BiOBr0.875I0.125 is known to have an energy gap of 2.0 eV.

Bi4O5I2 exhibits an energy gap of 2.18 eV.

CuH3C4IN exhibits an energy gap of 2.28 eV.

Take the energy gap of pentasilver orthoperiodate to be approximately 1.4 eV.